CaIr2 is metallic, so its band gap is 0 eV. The valence and conduction bands of Ca2ZnN2 are separated by about 1.6 eV. The band gap of Ca2CdTeO6 is 3.9 eV. Ca2Pb's band gap is 0.46 eV.